The energy gap of BiTeI (0.38 eV) is narrower than that of BiTeBr (0.62 eV). BiCuOS0.5Se0.5's energy gap is about 0.89 eV. Ge₃Bi₂Te₆ is a narrow-gap material whose energy gap is 0.24 eV. BiTeCl is characterized by an energy gap of around 0.7 eV. It takes around 2.47 eV to lift an electron across the energy gap of Cs3Bi0.4Sb1.6Br9. Bi₂Ir₂O₇ has no energy gap: it is a metal. The energy gap in SrFBiS₂ amounts to 1.07 eV. BaZnBi₂ is a metal, with no energy gap. How wide is the energy gap in Bi0.6Sb1.4Te3? It's 0.18 eV.